Dysprosium niobate possesses a band gap of around 4.93 eV.

The conduction band of Cu3DyS3 lies approximately 1.6 eV above its valence band.